Values from experiment

compound & method & magnetic order \\
\hline
PrAu2Ge2 (I4/mmm, ThCr2Si2-type tetragonal) & experiment & antiferromagnetic \\
EuMnBi2 (I4/mmm, tetragonal SrMnBi2-type, 300 K) & experiment & antiferromagnetic \\
CeAl5Ni2 (Immm, of the Ce moments, in an incommensurate pattern, down to 0.4 K, by neutron diffraction, for Ce) & experiment & antiferromagnetic \\
Ce2Pd2Sn (P4/mbm, tetragonal Mo2FeB2-type) & experiment & ferromagnetic \\